| Compound | $E_g$ (eV) |
|---|---|
| Ag6Ge10P12 | 0.76 |
| Cu2CdGeS2.4Se1.6 | 1.75 |
| Ge(SeO3)2 | 5.27 |
| Sr3GeOSe4 | 3.52 |